SnO2 (P42/mnm, along c) | measured | static permittivity 9.9
SrTiO3 (Pm-3m) | measured | static permittivity 290
Y2O3 (Ia-3, film, 19.4 nm, mainly cubic) | measured | static permittivity 12
RbCoF3 (Pm-3m) | measured | static permittivity 6.1